PuPt2In7 has no band gap: it is a metal.

UPt5 is a metallic conductor, and has no band gap.